Values from experiment

NiS (P63/mmc): Critical Se content in NiAs-type NiS1-ySey at which the first-order transition from the Pauli-paramagnetic metal to the antiferromagnetic, less conductive state, whose temperature falls as y rises, is suppressed to liquid-helium temperature by measurement -> value 0.133 Se fraction y on the S site